CaS is a wide-gap material with a gap of around 4.4 eV.

For Ca2Si, the gap is 0.9 eV.

Consider CaAl2S4, which has a gap of about 4.63 eV.

For CaNi2, the gap is zero.